Consider Na6CdS4, which has a gap of 2.92 eV. It takes about 1.86 eV to lift an electron across the gap of Cu3ScS3.